Band-gap energy
- KSbP2S6: 2.9 eV
- LaIrP: 0 eV
- diiron phosphide: 0 eV
- TlPb2Br0.5I4.5: 2.39 eV
- lead iodide (PbI2): 2.32 eV
- Pb7S2Br10: 2.0 eV